Laboratory data

composition & method & value [muB per formula unit] \\
\hline
FePd (P4/mmm, film, 44 nm): Net ferromagnetic moment per FePd formula unit of a partly ordered L1_0 film (order parameter 0.70), from the magnetization of the whole stack including its Pd buffer; uncertainty 0.2; not stated to be a low-temperature value (the reported hysteresis loops are at 300 K) & experiment & 3.2 \\
Mn3SnC (Pm-3m, polycrystal, 5 K): Net magnetic moment per Mn3SnC formula unit in the non-collinear ferrimagnetic ground state, from the magnetization at 5 K in a field of 5 T & experiment & 1.17 \\
BaFeO3 (Pm-3m, film): Saturation moment per formula unit of an epitaxial cubic BaFeO3 film in its ferromagnetic state (Fe spins parallel, Curie temperature 115 K) & experiment & 3.2 \\